Laboratory data

By experiment, one obtains for Ba3Si4 (P42/mnm) a unit cell of a = 8.523 Å, c = 11.832 Å. By experiment, one obtains for TaCu3Se4 (P-43m, powder) a unit cell of a = 5.664 Å. By experiment, one obtains for VCoB3 (Cmcm) a unit cell of a = 3.04 Å, b = 17.55 Å, c = 2.98 Å, 7.95 Å³ per atom. Measurements on Ba2SnS4 (Pna21) yield a unit cell of a = 17.823 Å, b = 7.359 Å, c = 12.613 Å, 29.54 Å³ per atom.